The band gap of CsBa₂SnS₄Cl is approximately 2.6 eV.

For Pb0.975Na0.025Se0.5S0.25Te0.25, Eg = 0.28 eV.

LaOBiS₂ possesses a band gap of about 1.0 eV.

Another example is Mn0.5Cd0.5S, with a band gap of 2.24 eV.